Table 9. Gap of some solids
Material	$E_g$ (eV)
plutonium monosulphide	0.24
RbSn2Br5	3.08